Measured properties

Task: give the experimental result for Al0.18Ga0.82N (P63mc, optical absorption).
Answer: band gap 3.8 eV

Q: What band gap has been measured for CrSi2 (P6422, film, 29 nm, (0001) face, temperature dependence of resistivity)?
A: 0.3 eV.

Task: give the experimental result for Pr2TeO6 (P212121, powder, diffuse reflectance).
Answer: band gap 3.7 eV

Task: give the experimental result for BaCrO4 (Pnma, powder, UV-visible diffuse reflectance).
Answer: band gap 2.63 eV

Q: What band gap has been measured for BaCu2GeSe4 (P31, powder, optical)?
A: 1.91 eV.

Q: What band gap has been measured for Zn0.95Mg0.05O (P63mc, diffuse reflectance)?
A: 3.26 eV.

Q: What band gap has been measured for Cu1.1Al0.9Se1.9 (I-42d, unpolarised optical transmission edge, 77 K)?
A: 2.69 eV.

Task: give the experimental result for Ga2O3 (C2/m, film, monoclinic beta, UV-vis transmittance, 300 K).
Answer: band gap 5.04 eV

Task: give the experimental result for CaTaO2N (Pnma, powder, orthorhombic perovskite, UV-vis diffuse reflectance).
Answer: band gap 2.47 eV

Task: give the experimental result for GaN (F-43m, film, absorption edge in photoluminescence excitation, 7 K).
Answer: band gap 3.26 eV

Task: give the experimental result for BaF2 (Fm-3m).
Answer: band gap 10.5 eV

Q: What band gap has been measured for Cd0.2Zn0.8Se (F-43m, zincblende, spectroscopic ellipsometry, 300 K)?
A: 2.37 eV.